Cu6Sn5
Energy gap: 0 eV

Cu3BiS3
Energy gap: 1.2 eV

BaCuTeF
Energy gap: 2.3 eV

Rb1.54Cu0.77Ti7.23O16
Energy gap: 2.35 eV

CuLa3GeS7
Energy gap: 2.57 eV

CsHfCuS3
Energy gap: 1.7 eV

Cu3O4V
Energy gap: 1.17 eV

CuGa3S5
Energy gap: 2.4 eV

LaNi3Cu2
Energy gap: 0 eV

CsCu5Se3
Energy gap: 1.4 eV